The conduction band of CuSe₃Br lies about 2.0 eV above its valence band.

TlGaSe₂ exhibits a band gap of approximately 1.93 eV.

CdLa₂O₂Se₂ (Eg = 3.3 eV) is a wide-gap material.

Pb0.975Na0.025Se0.5S0.25Te0.25 is a narrow-gap material whose band gap is about 0.28 eV.

Consider CsCdGdSe₃, which has a band gap of approximately 2.6 eV.

What is the band gap of AgGaSiSe₄? It is around 2.63 eV.

Se (hexagonal) (Eg = 1.8 eV) is a semiconductor.

How wide is the band gap in Li₂In₂GeSe₆? It's 2.3 eV.

For Cu₂I₂Se₆, Eg = 1.95 eV.

What is the band gap of BeSe? It is 4.2 eV.